For GaPt, the gap is zero.

Li5GaSe4 is a wide-gap material whose gap is 3.2 eV.

ZnGa6Pb5S15 exhibits a gap of approximately 2.32 eV.

Consider Cu0.88Ga0.815Ge0.17S2, which has a gap of about 2.15 eV.

The accepted value for the gap of GaSe is approximately 2.05 eV.

What is the gap of Mn2Ga? It has none, as it is a metal.

For Ga0.2In1.8Se3, the gap is about 1.98 eV.

Ca5Ga2Sb6 has a gap of 0.43 eV.

What is the gap of Ga0.75In0.25Sb? It is around 0.5 eV.

Eg(MnGa2S4) = 3.47 eV.